Table 6. Energy gap of some solids
Material	Eg (eV)
Pb₇S₂Br₁₀	2.0
Pb₄(BO₃)₂SO₄	3.65
lead(II) selenate (PbSeO₄)	4.3
CsPbBr0.3Cl2.7	2.86